Laboratory data

Q: What magnetic order has been measured for O7SbTb3 (Cmcm, by magnetic susceptibility, at low temperature)?
A: antiferromagnetic.

Q: What magnetic order has been measured for UPt2Si2 (P4/nmm, k = 0, modulated by k = (0.42, 0, 0), at 2.3 K, by neutron diffraction, on a single crystal)?
A: antiferromagnetic.

Task: give the experimental result for Np3S5 (Pnma, down to 5 K, by magnetic susceptibility, on crushed single crystals).
Answer: magnetic order antiferromagnetic

Q: What magnetic order has been measured for YbMgAu (Pnma, down to about 2 K, by heat capacity, on a polycrystal)?
A: none.

Task: give the experimental result for Ti6Ni16Si7 (Fm-3m, down to 5 K, from the magnetic susceptibility, on a polycrystal).
Answer: magnetic order none

Task: give the experimental result for CeIrAl4Si2 (P4/mmm, powder, tetragonal KCu4S3 type, 3.2 K).
Answer: magnetic order antiferromagnetic

Task: give the experimental result for CaRuO3 (Pnma, down to millikelvin temperatures).
Answer: magnetic order none

Task: give the experimental result for GdTiSi (P4/nmm, of the Gd moments, for Gd).
Answer: magnetic order antiferromagnetic

Task: give the experimental result for CoAs2 (P21/c, from its diamagnetism).
Answer: magnetic order none

Q: What magnetic order has been measured for Y2V2O7 (Fd-3m, at 1.8 K, by magnetometry, on a film)?
A: ferromagnetic.

Task: give the experimental result for GdTiGe (I4/mmm, of the Gd moments, by magnetic susceptibility, for Gd).
Answer: magnetic order ferromagnetic

Q: What magnetic order has been measured for UHg2 (P6/mmm, by magnetic susceptibility)?
A: antiferromagnetic.

Q: What magnetic order has been measured for Cu2Ge2Ho (I4/mmm, by neutron diffraction)?
A: antiferromagnetic.

Q: What magnetic order has been measured for Sr3NaIrO6 (R-3c)?
A: none.

Task: give the experimental result for PrFeO3 (Pnma, of the Fe moments, in a G-type pattern, at 8 K, by neutron diffraction, for Fe).
Answer: magnetic order antiferromagnetic

Q: What magnetic order has been measured for Y2CoGa8 (P4/mmm, down to 1.8 K, from the magnetic susceptibility, on a single crystal)?
A: none.